Experimental results

| formula | Vickers hardness [GPa], lab-measured |
|---|---|
| Tm2O3 (Ia-3, polycrystal) | 7.8 |
| HfGe (Pnma, polycrystal) | 5.9 |
| Pt0.979Sc0.021 (Fm-3m, load 9.81 N) | 1.24 |
| Sc2Ir2Pd4B (Fm-3m) | 6.68 |
| AlSb (F-43m) | 3.4 |
| Hf5Ge3 (P63/mcm, polycrystal) | 8.2 |
| SmMn2Si2 (I4/mmm, (001) face, load 0.49 N) | 6.5 |
| SiO2 (P3121) | 11 |